Table 9. Bandgap of some solids
Material	$E_g$ (eV)
Ba₃Sc₂Ag₂Se₂O₅	2.58
(TaSe₄)₂I	0.26